Laboratory data

According to lab measurements, CdAs2 (I4122, at 1300 nm, optically positive) has a birefringence of 0.36.